What is the gap of Cs2PtBr6? It is around 1.88 eV.

Another example is PtAs2, with a gap of approximately 0.5 eV.

EuPt4Ge12 is a metal, with no gap.

PtFe is a metallic conductor, and has no gap.